Another example is C2H8CdI2N4S2, with a band gap of around 3.83 eV.

The band gap of Ca5Sb2(NH)2 is about 1.88 eV.